Laboratory data

According to lab measurements, La3Al (Pm-3m, 300 K) has a unit cell of a = 5.059 Å.

In the laboratory, YbAgBi (P63mc, powder) shows a unit cell of a = 4.806 Å, c = 7.776 Å.

In the laboratory, C7H10B2O5 (P-1, 100 K) shows a unit cell of 9.50 Å³ per atom.

According to lab measurements, (CH5N2)0.15Cs0.85PbI3 (Pnma, orthorhombic perovskite, (Pbnm setting) has a unit cell of c = 12.78 Å.

In the laboratory, C5H7 (P-1, 223 K) shows a unit cell of 8.80 Å³ per atom.

In the laboratory, LaFeO3 (Pnma, powder, 295 K) shows a unit cell of c = 5.553 Å.

According to lab measurements, RbLiBi2Mo4O16 (C2/c) has a unit cell of 14.03 Å³ per atom.

According to lab measurements, H12C6S2O3 (P21/c, 293 K) has a unit cell of 9.49 Å³ per atom.

In the laboratory, CrSb2 (Pnnm, marcasite) shows a unit cell of a = 6.025 Å, b = 6.871 Å.

In the laboratory, C9H8BrN3O (P-1, 150 K) shows a unit cell of 10.91 Å³ per atom.

According to lab measurements, CaCuSi4O10 (P4/ncc, 298 K) has a unit cell of a = 7.299 Å, c = 15.127 Å, 12.59 Å³ per atom.

In the laboratory, Rb2Hg2PdBr8 (C2/m) shows a unit cell of b = 7.097 Å.

According to lab measurements, NaCrF4 (P21/c) has a unit cell of a = 7.862 Å, b = 5.328 Å, c = 7.406 Å.

In the laboratory, SrH2 (Pnma, powder) shows a unit cell of a = 6.382 Å, b = 3.874 Å, c = 7.322 Å.

In the laboratory, BaV2Ni3H2O10 (C2/m, 293 K) shows a unit cell of 11.60 Å³ per atom.

According to lab measurements, Ba(CuSb)2 (I4/mmm, powder) has a unit cell of a = 4.644 Å, c = 32.6 Å.